compound	optical gap (measured) [eV]
AgAlO2 (Pna21, at an unstated temperature, on a powder)	2.95
Rb2CuCl2Br2 (Cmce, powder, called the band gap by the source)	1.88
TiO2 (I41/amd, film, UV-vis transmittance)	3.3
C24H26N2O2S2 (P-1, diffuse reflectance)	2.74
WS0.88Se1.39 (P-6m2, 1 layer, optical absorption edge)	1.67
P (Cmce, few layer, 2 layers, black phosphorus, 2 layers, photoluminescence, 300 K)	1.09
SnO2 (P42/mnm, powder, diffuse reflectance)	3.63
Al0.35In0.65N (P63mc, wurtzite, optical transmittance, 300 K)	2.1